Lu₂S₃ has a bandgap of approximately 3.18 eV.

The bandgap of Mn₂Ga₂S₅ is around 1.58 eV.

The bandgap of BaCu₃InS₄ is around 2.02 eV.

Cu₃AsS₄'s bandgap is around 1.24 eV.

Cu₂ZnSiS₄ is a wide-gap material whose bandgap is around 3.04 eV.

How wide is the bandgap in BaZrS₃? It's 1.81 eV.